Measured properties

GdAl3B4O12 (R32) by measurement -> unit cell a = 9.3 Å, c = 7.26 Å, 9.1 Å³ per atom
Pr3InO (Pm-3m, powder) by measurement -> unit cell a = 4.96 Å
V3H2O8 (Pnma, 298 K) by measurement -> unit cell a = 16.87 Å, b = 3.64 Å, c = 9.33 Å, 11.0 Å³ per atom
BaGa2GeSe6 (R3, 93 K) by measurement -> unit cell a = 10.01 Å, c = 9.09 Å
NiH8Cl2O4 (P21/c, 295 K) by measurement -> unit cell 10.1 Å³ per atom
CuBi2O4 (P4/ncc, tetragonal kusachiite) by measurement -> unit cell a = 8.5 Å, c = 5.8 Å
C6H16I2N2Pd (C2/c, 100 K) by measurement -> unit cell a = 7.93 Å, b = 14.69 Å, c = 10.53 Å
LiH11C6SeO6 (P21/c, 296 K) by measurement -> unit cell 10.6 Å³ per atom
LaPdIn (P-62m, powder, hexagonal ZrNiAl-type, 300 K) by measurement -> unit cell a = 7.74 Å, c = 4.14 Å
CN (Pnnm) by measurement -> unit cell a = 3.94 Å
CoFeBO4 (Pnma, 296 K) by measurement -> unit cell b = 3.12 Å
Ag8GeS6 (Pna21, powder, 298 K) by measurement -> unit cell a = 15.15 Å, b = 7.47 Å, c = 10.59 Å
Tl3PdCl5 (Pbca) by measurement -> unit cell a = 7.47 Å, b = 16.24 Å, c = 16.67 Å, 28.1 Å³ per atom
GdFe5 (P6/mmm) by measurement -> unit cell a = 4.92 Å, c = 4.11 Å, 14.4 Å³ per atom
Fe3Pb8F24 (P-1) by measurement -> unit cell 14.6 Å³ per atom
Sr0.9Ca0.1RuO3 (Pnma) by measurement -> unit cell a = 5.53 Å, b = 7.84 Å, c = 5.56 Å
K2NbO2F3 (Pna21, 293 K) by measurement -> unit cell a = 7.63 Å, b = 11.85 Å, c = 5.7 Å, 16.1 Å³ per atom
H10C2N2Cl2O (P21/c, 150 K) by measurement -> unit cell 9.3 Å³ per atom
KCd(NO2)3 (R3, powder, 295 K) by measurement -> unit cell c = 9.13 Å
C9H6O2 (P-1, 293 K) by measurement -> unit cell 10.6 Å³ per atom
AlO(OH) (Cmcm, powder, boehmite, orthorhombic, Cmcm setting) by measurement -> unit cell a = 2.87 Å, b = 12.21 Å, c = 3.69 Å
TiVO4 (P21/c) by measurement -> unit cell 10.9 Å³ per atom
NaV2O5 (Pmmn) by measurement -> unit cell b = 11.32 Å
Ti2P2H4O11 (P-1) by measurement -> unit cell 11.0 Å³ per atom
WS2 (P63/mmc, monolayer, 1H trigonal prismatic single layer) by measurement -> unit cell a = 3.17 Å
SmCuSn (P63mc) by measurement -> unit cell c = 7.46 Å
P2H18WC6Cl4 (P21/c, 100 K) by measurement -> unit cell 11.7 Å³ per atom
Ba5Ta2Nb2O15 (P-3m1, 298 K) by measurement -> unit cell a = 5.79 Å, c = 11.8 Å
CsCdAsS3 (P21/c, 296 K) by measurement -> unit cell 29.4 Å³ per atom
AgSbSe2F6 (C2/c, 173 K) by measurement -> unit cell 18.3 Å³ per atom
C24H28N2O4 (C2/c, 173 K) by measurement -> unit cell a = 25.56 Å, b = 5.75 Å, c = 18.26 Å
H3CN2O (C2/c, 295 K) by measurement -> unit cell 7.4 Å³ per atom